CsTaN₂ (Eg = 2.2 eV) is a semiconductor. Zr2.86N3.52O0.48 has a gap of around 1.75 eV. Ba₂N has a gap of 0 eV. It is a metal. The gap of CuH₃C₄IN is around 2.28 eV.